| Crystal | Gap (eV) |
|---|---|
| HfS1.66Se0.34 | 1.73 |
| Sn2SbS1.8Se0.2I3 | 1.6 |
| Rb₂Ag₂GeSe₄ | 1.83 |
| Ag₆HgSiSe₆ | 1.0 |
| GaSe0.32Te0.68 | 1.77 |
| Al0.66In1.34Se3 | 2.2 |
| lead hexaselenohypodiphosphate | 1.88 |
| Na₂ZnGe₂Se₆ | 2.36 |
| hafnium triselenide (HfSe₃) | 1.02 |
| Rb₂MnP₂Se₆ | 2.41 |